For LaVO₃, E_g = 1.1 eV.

La₃Rh₄Sn₁₃ is a metal (E_g = 0 eV).

LiLa₃GeS₇ possesses a band gap of approximately 3.02 eV.

LaAg is a metal (E_g = 0 eV).